Some typical values of the band gap are 0 eV for UIrSi₃, 0 eV for NiPtSi, 4.0 eV for Y₃Si₅N₉O, 2.34 eV for Ce₂SiS₅, 0 eV for yttrium monosilicide, 0.34 eV for osmium monosilicide (OsSi), 0 eV for W₅SiB₂, 2.38 eV for Ce₄Si₃S₁₂, 1.4 eV for osmium disilicide and 9.4 eV for Al₂SiO₅.